Band gap
- Ba3In2O5Cu2S1.5Se0.5: 1.65 eV
- Cu2BaSiSe4: 2.62 eV
- CuTe2Br: 1.2 eV
- CuGaSSe: 2.08 eV
- Cu3AsS3: 1.0 eV
- C16H24Cl4CuN2: 2.53 eV